| Crystal | Gap (eV) |
|---|---|
| Ca3WO6 | 3.6 |
| CaHg5 | 0 |
| Ca5MnPb3 | 0 |
| Ca2CdP2 | 1.98 |
| Ca2Os2O7 | 0.24 |
| Sr2CaTeO6 | 3.75 |